Cobalt monoboride (CoB) has a forbidden gap of 0 eV. It is a metal.

The forbidden gap of Cr5B3 is 0 eV, as it is metallic.

Y3Os8B6 is a metallic conductor, and has no forbidden gap.

For La2CaB10O19, $E_g$ = 8.3 eV.